Take the band gap of Rb₂CdP₂Se₆ to be 2.58 eV. The band gap is 10.3 eV in RbF, against 2.41 eV in Rb₂MnP₂Se₆. RbAu(IO₃)₄ has a 2.5 eV band gap. RbBr exhibits a band gap of around 7.4 eV. Rb₂Cd(SeO₃)₂ is a wide-gap material with a band gap of approximately 4.75 eV.